| Compound | Eg (eV) |
|---|---|
| LaN5Si3 | 4.5 |
| Ca6As1.01Sb0.99N2 | 1.5 |
| BC2N | 2.0 |
| Li3SrMnN3 | 1.11 |
| Li0.5Zn0.5Ge1.5Ga0.5N3 | 3.27 |
| BaZrN2 | 1.97 |
| indium mononitride (InN) | 0.7 |
| Ta0.5Hf0.5N0.5O1.5 | 2.27 |
| Ca3PbN | 0 |
| SrSiN2 | 4.2 |